Ditantalum nitride (Ta2N) has no band gap: it is a metal. It takes about 3.8 eV to lift an electron across the band gap of RbWTaO6. Another example is LaTa3O9, with a band gap of 3.87 eV. CoTa3S6 is a metal (E_g = 0 eV). Ditantalum carbide is a metallic conductor, and has no band gap. TaSSe is a metal, with no band gap. The valence and conduction bands of copper tantalum sulfide are separated by 2.75 eV. For Ta3Pd3Te14, the band gap is zero. TaPbS2 has no band gap: it is a metal. The band gap of Ta2Al is 0 eV, as it is metallic.